Experimental results

CrH9C6S6O3 (P21/c, 296 K) | experimental | unit cell 14.43 Å³ per atom
C3H7O3N2 (P21/c, 200 K) | experimental | unit cell 9.32 Å³ per atom
CuH4C6N2Cl2 (P-1, 298 K) | experimental | unit cell 13.63 Å³ per atom
SbBr3 (P212121) | experimental | unit cell a = 4.42 Å, b = 10.12 Å, c = 12.3 Å, 34.39 Å³ per atom
NdMnSbO (P4/nmm, powder, 293 K) | experimental | unit cell c = 9.471 Å
C10H2N4O8Pb3 (C2/c, 273 K) | experimental | unit cell 13.23 Å³ per atom
Tb3Fe5O12 (Ia-3d) | experimental | unit cell a = 12.435 Å, 12.02 Å³ per atom
CaAl2Si2 (P-3m1) | experimental | unit cell a = 4.13 Å, c = 7.145 Å, 21.11 Å³ per atom
Na3InP2O8 (P21/m) | experimental | unit cell 11.85 Å³ per atom
Sr2TbIrO6 (P21/c) | experimental | unit cell 13.48 Å³ per atom
KGdPdO3 (C2/m, 294 K) | experimental | unit cell 15.04 Å³ per atom
C24H10F24N10Rh2 (P-1, 100 K) | experimental | unit cell a = 9.359 Å, b = 9.434 Å, c = 10.913 Å
Tl9CeTe6 (I4/m, powder, 295 K) | experimental | unit cell a = 8.905 Å, c = 13.134 Å
KCuTe (P63/mmc) | experimental | unit cell a = 4.46 Å
Ba2CaC6N6O6 (R-3, 153 K) | experimental | unit cell a = 7.061 Å, c = 17.976 Å, 12.32 Å³ per atom
Ti0.9661La0.0339O2 (I41/amd, nanostructure) | experimental | unit cell a = 3.803 Å, c = 9.43 Å
Sr3SiO (Pnma) | experimental | unit cell a = 7.117 Å
CaF2 (Fm-3m) | experimental | unit cell a = 5.463 Å, 13.59 Å³ per atom
Gd6FeBi2 (P-62m, 120 K) | experimental | unit cell a = 8.352 Å, c = 4.237 Å, 28.44 Å³ per atom
C2H8MgN2O4S2 (P21/c, powder) | experimental | unit cell a = 7.872 Å, c = 7.495 Å
EuAgSeF (P4/nmm, powder) | experimental | unit cell c = 9.218 Å
Lu9.89PdCd3.11 (P63/mmc) | experimental | unit cell c = 9.433 Å
Na2Y2B2O7 (P21/c) | experimental | unit cell 11.49 Å³ per atom
La4Ni3O10 (P21/c, powder, monoclinic trilayer Ruddlesden-Popper, Z=2, P2_1/a setting) | experimental | unit cell a = 5.413 Å, b = 5.464 Å, c = 14.246 Å
HoGa3 (Pm-3m) | experimental | unit cell a = 4.226 Å, 18.87 Å³ per atom
CaTa4O11 (P6322) | experimental | unit cell a = 6.217 Å, c = 12.271 Å, 12.84 Å³ per atom
LaSbTe (P4/nmm, 273 K) | experimental | unit cell a = 4.399 Å, c = 9.566 Å
Ba2CdTe3 (Pnma, 293 K) | experimental | unit cell a = 9.841 Å, b = 4.75 Å, c = 19.101 Å, 37.20 Å³ per atom
RbH (Fm-3m) | experimental | unit cell a = 6.037 Å, 27.50 Å³ per atom
KCdAu3(CN)6 (P312, 205 K) | experimental | unit cell a = 6.811 Å, c = 8.267 Å
GaN0.9983O0.0017 (P63mc) | experimental | unit cell c = 5.185 Å
MnAlFe2 (Fm-3m) | experimental | unit cell a = 5.836 Å